Cu0.675Ga0.62Ge0.365S2 has a 2.24 eV band gap. For BaGa₄Se₇, the band gap is 2.64 eV. GaSe0.7Te0.3 possesses a band gap of 1.79 eV. Take the band gap of SrGa₂Te₄ to be 0.93 eV. For In0.7Ga0.3As, the band gap is 0.58 eV. The conduction band of CsGaS₃ lies 2.78 eV above its valence band. CuAl0.5Ga0.5Se2 possesses a band gap of about 2.21 eV. For Ga₄SnSe₇, the band gap is 2.55 eV. Consider Cu0.665Ga0.635Ge0.36S2, which has a band gap of 2.28 eV. LuGa₃ is a metal, with no band gap.